| Material | Band gap (eV) |
|---|---|
| SnS1.25Se0.75 | 1.71 |
| Cs2SnCl5.6Br0.4 | 3.87 |